Lithium metagermanate (Li2GeO3) has a bandgap of about 6.0 eV.

Eg(LiGa0.55In0.45Te2) = 1.84 eV.

Cu3LiSn2O6 and LiGaSiS4 have bandgaps of 2.2 and 4.11 eV, respectively.